| Compound | E_g (eV) |
|---|---|
| BaCdGeS4 | 2.58 |
| TaGeSi | 0 |
| Sr2MnGe2O7 | 3.5 |
| PbGa2GeS6 | 2.37 |
| germanium monosulfide (GeS) | 1.65 |
| SrGeOSe2 | 3.16 |